Cs₂HgSe₂(H₂O)₂
Band gap: 2.4 eV

Hg₃In₂Te₆
Band gap: 0.72 eV

Hg₃TaF₆
Band gap: 0 eV

In0.8Ga1.2HgSe4
Band gap: 1.89 eV

YHg₃
Band gap: 0 eV

Cs₂Hg₆S₇
Band gap: 1.63 eV